Band gap
- niobium tin carbide: 0 eV
- Cs2SnP2Se6: 2.06 eV
- Ba2SnS3F2: 3.21 eV
- UCu2Sn: 0 eV
- CdSnSBr2: 2.72 eV
- SnSe0.9Te0.1: 0.76 eV
- NpSn3: 0 eV
- Ag2MnSnS4: 2.0 eV
- Tl2SnHgSe4: 1.26 eV
- SnS0.3Se0.7: 0.91 eV